Values from experiment

## Ca3Al2Si3O12 (Ia-3d, for the adiabatic bulk modulus, at room temperature, by Brillouin spectroscopy, on a polycrystal with 179 nm grains)
Lab-measured results
pressure derivative of the bulk modulus: 4.41

## EuVO4 (I41/amd, at room temperature, by x-ray diffraction under pressure, on a powder)
Lab-measured results
pressure derivative of the bulk modulus: 5.6

## MgWO4 (P2/c, by high-pressure x-ray diffraction, on a powder)
Lab-measured results
pressure derivative of the bulk modulus: 4.5

## BN (P63/mmc, at room temperature, by X-ray diffraction under pressure, on a powder)
Lab-measured results
pressure derivative of the bulk modulus: 11.4